cobalt triphosphide (CoP3)
Gap: 0.43 eV

Co0.6Zn0.4Fe2O4
Gap: 1.32 eV

CoGa3
Gap: 0 eV

cobalt gallate
Gap: 3.55 eV